Values from experiment

When La2CCl (R-3m) is measured, the unit cell is a = 3.878 Å, c = 21.691 Å, 23.54 Å³ per atom.